Some typical values of the band gap are 0 eV for La3Ni4P4O2, 4.05 eV for Bi7O5F11, 2.1 eV for UO2, 3.6 eV for MnO, 1.26 eV for Eu4O4Se3 and 4.55 eV for Bi(BO2)3.